Band gap
- Li2MgSnSe4: 2.62 eV
- Mg(ScSe2)2: 2.3 eV
- Hg2Mg: 0 eV
- Mg3As2: 2.6 eV